The band-gap energy is 2.4 eV for Pb₃P₂S₈, 1.33 eV for CuPbAsS₃, 2.41 eV for CsPbBr2.4Cl0.6 and 0 eV for Pb2Ru2O6.5.